Ba₃S(GeOS₃) is a wide-gap material with a gap of around 3.63 eV.

It takes approximately 1.87 eV to lift an electron across the gap of CuGaS0.5Se1.5.

The gap is 2.58 eV in erbium(III) sulfide, against 2.56 eV in LaSO.